Na0.5Bi2.5Nb2O9 is characterized by a gap of 3.46 eV.

For bismuth tellurium iodide (BiTeI), the gap is about 0.38 eV.

Cd2BiVO6 exhibits a gap of around 2.78 eV.

Going from PbBi2O6 to Bi7O5F11, the gap rises from 1.92 eV to 4.05 eV.

What is the gap of SrFBiS2? It is 1.07 eV.